Table 5. Band gap of some solids
Material	E_g (eV)
Mo5Ge3	0
Mg2Ge0.6Si0.4	0.75
LaRhGe3	0
KYGeS4	3.15
Cs4GeP4Se12	2.0
GeIrLa	0